What is the bandgap of LaMgNi4? It has none, as it is a metal.

$E_g$(NiAl2O4) = 3.34 eV.

For HoNi0.92Sb, $E_g$ = 0.15 eV.

What is the bandgap of NiCr2O4? It is 1.8 eV.